CuSeTe is a metal, with no bandgap. For Cu2.06Zn1.02Ge0.57Si0.41Se4, the bandgap is about 1.54 eV. What is the bandgap of ReSeS? It is 1.39 eV. In4Se3 is known to have a bandgap of approximately 0.65 eV.